Band gap
- TaCuS₃: 1.24 eV
- Sr₅Ta₄O₁₅: 4.75 eV